The bandgap in As4S4 amounts to around 2.5 eV.

PbSnS2 is a semiconductor. Its bandgap is 1.05 eV.

Na0.75Cu0.25In5S8 has a wider bandgap (1.85 eV) than Mn2Ga2S5 (1.58 eV).

Nb3S4 is metallic, so its bandgap is 0 eV.

Consider CdLa2S4, which has a bandgap of 2.6 eV.

It takes 3.1 eV to lift an electron across the bandgap of LaOCuS.

With a bandgap of 1.0 eV, Ag2S (monoclinic) is a semiconductor.

The bandgap in Y3GaS6 amounts to about 2.88 eV.

With a bandgap of 2.43 eV, K2Ag2Sn2S6 is a semiconductor.